H₄Pb₃C₄Br₄O₄ is known to have a bandgap of around 3.71 eV.

The valence and conduction bands of K0.8Ti1.73Li0.27O4 are separated by about 3.79 eV.

Consider Bi(BO₂)₃, which has a bandgap of about 4.55 eV.

The bandgap in YBa₂Cu₃O₆ amounts to 1.7 eV.

The valence and conduction bands of Bi₂Ti₄O₁₁ are separated by 3.24 eV.

What is the bandgap of La₃Ni₄P₄O₂? It has none, as it is a metal.

NH₄H₂PO₄'s bandgap is around 6.8 eV.

Take the bandgap of Sm₂O₃ to be about 5.0 eV.

Ti0.993V0.007O2 has a 3.18 eV bandgap.

With a bandgap of around 5.35 eV, RbCdCO₃F is an insulator.